- ZnS (F-43m, polycrystal, at 2000 nm, 295 K): refractive index (measured) 2.3
- BiI3 (R-3, at 1000 nm): refractive index (measured) 3.1
- MgTa2O6 (P42/mnm, in the basal plane): refractive index (measured) 2.1
- CaMgSiO4 (Pnma, at 589 nm, greatest principal value): refractive index (measured) 1.7
- Ga4Se3S (P63/mmc, at 900 nm, in the basal plane, 295 K): refractive index (measured) 2.8
- ZnAl2O4 (Fd-3m, at 589 nm): refractive index (measured) 1.8
- Al0.593Ga0.407N (P63mc, at 632.8 nm, wurtzite (hexagonal), along c): refractive index (measured) 2.2
- LiH (Fm-3m, at 589.2 nm, 298 K): refractive index (measured) 2
- HCN (Imm2, film, at 670 nm, 120 K): refractive index (measured) 1.4
- Sr0.68Ca0.32SiO3 (C2/c, at 589 nm, least principal value): refractive index (measured) 1.6
- PbIn6Te10 (P3221, at 2000 nm, in the basal plane): refractive index (measured) 3.1
- Mn3B2O6 (Pnnm, at 589 nm, greatest principal value): refractive index (measured) 1.8
- CoSb2(H4O3)6 (P3, at 589 nm, along c): refractive index (measured) 1.6
- NH4VO3 (Pbcm, powder, at 589 nm, middle principal value): refractive index (measured) 1.9
- Ge (Fd-3m, at 2000 nm, 293 K): refractive index (measured) 4.1
- Al0.419Ga0.581N (P63mc, at 632.8 nm, wurtzite (hexagonal), in the basal plane): refractive index (measured) 2.2
- Rb2CrO4 (Pnma, powder, at 589 nm, middle principal value): refractive index (measured) 1.7
- Na2SO4 (Fddd, powder, at 589 nm, least principal value): refractive index (measured) 1.5
- LaScO3 (Pnma, film, at 400 nm): refractive index (measured) 2.1
- SrMoO4 (I41/a, at 600 nm, along c): refractive index (measured) 1.9
- MoO3 (Pnma, at 900 nm, least principal value): refractive index (measured) 2
- CsGaTiO4 (Pbcm, at 589 nm, middle principal value): refractive index (measured) 1.8
- Zn4Si2O10H4 (Imm2, powder, at 589 nm, middle principal value): refractive index (measured) 1.6
- InBO3 (R-3c, at 643.8 nm, in the basal plane): refractive index (measured) 1.9
- AlN (P63mc, film, 285 nm, at 632.8 nm, wurtzite, in the basal plane): refractive index (measured) 2
- InBO3 (R-3c, at 643.8 nm, along c): refractive index (measured) 1.8
- AlSi2HO6 (P-1, at 589 nm, middle principal value): refractive index (measured) 1.6
- Tl2MgS2O14H12 (P21/c, powder, at 589 nm, least principal value): refractive index (measured) 1.6
- YVO4 (I41/amd, at 1064 nm, along c): refractive index (measured) 2.2
- Al2O3 (R-3c, at 590 nm, along c): refractive index (measured) 1.8
- PbZrO3 (Pbam, film, at 800 nm): refractive index (measured) 2.4
- Ag3PO4 (P-43n, powder, at 589 nm): refractive index (measured) 2